[measured] Ti0.87Si0.13N (Fm-3m, film): unit cell = a = 4.22 Å
[measured] Ba2CeC3O9F (P21/m): unit cell = 13.6 Å³ per atom
[measured] Na3FeO3 (Cc): unit cell = 14.0 Å³ per atom
[measured] LaInCu2 (Fm-3m): unit cell = a = 6.86 Å, 20.1 Å³ per atom
[measured] Bi2S2BrCl (Pnma): unit cell = a = 8.01 Å, b = 4.03 Å, c = 9.86 Å
[measured] GdAl3 (R-3m): unit cell = a = 6.23 Å, c = 21.17 Å
[measured] Zr0.992Hf0.008SiO4 (I41/amd): unit cell = c = 5.98 Å
[measured] C6H11NO2 (P-1, 293 K): unit cell = a = 5.12 Å, b = 6.37 Å, c = 10.93 Å
[measured] LaRu2P2 (I4/mmm, tetragonal ThCr2Si2-type): unit cell = c = 10.66 Å
[measured] RbNa2Ge17 (Fd-3m): unit cell = a = 15.49 Å, 23.2 Å³ per atom
[measured] FeB4O7 (Cmcm): unit cell = b = 6.52 Å
[measured] PrNi5 (P6/mmm): unit cell = a = 4.97 Å, c = 3.97 Å, 14.2 Å³ per atom
[measured] MnAgPO4 (P-1): unit cell = a = 5.7 Å
[measured] SrV3O7 (Pmmn, 250 K): unit cell = a = 5.3 Å, b = 10.53 Å, c = 5.3 Å, 13.4 Å³ per atom
[measured] CdBiS2Br (C2/m, 293.15 K): unit cell = b = 4.01 Å
[measured] Er4NiMg (F-43m): unit cell = a = 13.54 Å